Al5C3N
Band gap: 2.2 eV

Ga0.25Al0.75As
Band gap: 2.0 eV

TaNi2Al
Band gap: 0 eV

Sr3Al2O6
Band gap: 6.3 eV